| composition | value [A^3], measured |
|---|---|
| NiP2 (Pa-3, 100 K): Volume of the conventional unit cell (four formula units) of the monoclinic C2/c polymorph of NiP2, as opposed to the pyrite form, at 100 K (the volume itself, not a difference) | 175.14 |
| In2Se3 (R3m, powder, 295 K): Volume of the hexagonal unit cell (3 formula units) of R3m α-In2Se3 under 0.5 GPa of hydrostatic pressure at room temperature; the fitted zero-pressure volume is 403.8 A^3 | 399 |